Table 9. Band gap of some solids
Material	$E_g$ (eV)
Cd₂P₃Cl	1.87
Sb₄Cl₂O₅	3.4
chromium(III) oxide chloride (CrOCl)	2.8
CuSe₂Cl	1.45
Cd₃PCl₃	2.7
rubidium germanium trichloride	3.9
CsPbBr2.4Cl0.6	2.41
lanthanum(III) chloride (LaCl₃)	7.0
perchlorate of potash	6.0
CsTl0.84Cl3	2.5